Table 2. Band gap of some solids
Material	$E_g$ (eV)
RbAu(IO3)4	2.5
Rb2SnBr3Cl3	3.14
RbPb2Cl5	4.83
Rb3Cu8S6	0
RbPb2Cl2Br3	3.62
RbZnAgS2	2.05
elemental rubidium	0
rubidium iodide (RbI)	6.1
RbZn2BO3Cl2	6.26
RbEr2AsS7	2.42